Reported measurements

Measurements on ReH12C4S2N2ClO (P21/c, 291 K) yield a unit cell of 10.56 Å³ per atom.

Measurements on TmSb2O4Cl (P4212) yield a unit cell of a = 7.69 Å.

By experiment, one obtains for HoSn1.1Ge0.9 (Cmcm, 295 K) a unit cell of a = 4.24 Å, b = 16.14 Å, c = 4.05 Å.

By experiment, one obtains for HfO2 (P21/c, monoclinic (baddeleyite type)) a unit cell of b = 5.172 Å.

By experiment, one obtains for Cd0.5Cu0.5Ga2O4 (Fd-3m) a unit cell of a = 8.478 Å.

By experiment, one obtains for H2C3N3Cl3 (P21/c, 173 K) a unit cell of 15.32 Å³ per atom.

By experiment, one obtains for DyCuSi (P63/mmc) a unit cell of a = 4.146 Å, c = 7.416 Å, 18.40 Å³ per atom.

Measurements on Cu2ZnSnS4 (I-4, powder, kesterite) yield a unit cell of a = 5.434 Å, c = 10.842 Å.

By experiment, one obtains for Na3VS3O12 (R-3, 293 K) a unit cell of a = 13.439 Å, c = 9.091 Å, 12.47 Å³ per atom.

Measurements on NdH9C6O9F6 (P-1, 293 K) yield a unit cell of 11.08 Å³ per atom.

Measurements on Cu2V2O7 (C2/c, beta, monoclinic) yield a unit cell of a = 7.689 Å, b = 8.029 Å, c = 10.106 Å.

By experiment, one obtains for Fe3PO4O3 (R3m, rhombohedral, non-centrosymmetric, hexagonal setting) a unit cell of a = 7.998 Å, c = 6.854 Å.